Bi2Te1.5S1.5 possesses a band gap of 0.2 eV. For ScTc2, the band gap is zero. What is the band gap of Tc3Mo? It has none, as it is a metal. Tc is a metal, with no band gap. The accepted value for the band gap of CsCdTbSe3 is around 2.67 eV. Tb2Mo3Si4 is metallic, so its band gap is 0 eV.